Some typical values of the band-gap energy are 3.33 eV for AgLaSiS4 (P21/c), 4.5 eV for LaN5Si3, 1.54 eV for Fe2SiS4, 3.8 eV for Mn0.47Zn0.53SiN2, 0 eV for UCu2Si2, 0 eV for Nb5SiB2, 0 eV for RhSi3Th, 3.04 eV for Cu2SrSiS4, 0 eV for EuCo2Si2 and 3.0 eV for SiC (α).